C12A7
Gap: 7.0 eV

LaNb3O9
Gap: 3.22 eV

Gd2Ti2S2O5
Gap: 1.88 eV

LuFeO3
Gap: 2.06 eV

Nb5OPt3
Gap: 0 eV

NH4Zn2BO3Cl2
Gap: 6.53 eV